Laboratory data

PbCO3 (Pnma, load 0.98 N) by measurement -> Vickers hardness 2.5 GPa
Lu2O3 (Ia-3, polycrystal, load 1 N) by measurement -> Vickers hardness 12 GPa
Ca (Fm-3m) by measurement -> Vickers hardness 0.17 GPa
CoFeCrGe (F-43m, polycrystal, load 1.96 N) by measurement -> Vickers hardness 6.7 GPa
MgB7 (Imma) by measurement -> Vickers hardness 21 GPa
Nd2Sn2O7 (Fd-3m, polycrystal) by measurement -> Vickers hardness 11 GPa
Fe2MoB4 (Immm, polycrystal, load 9.8 N) by measurement -> Vickers hardness 14 GPa
AsS (P21/c, load 0.98 N) by measurement -> Vickers hardness 0.46 GPa
Gd2.985Nd0.015Sc1.994Cr0.006Ga3O12 (Ia-3d) by measurement -> Vickers hardness 12 GPa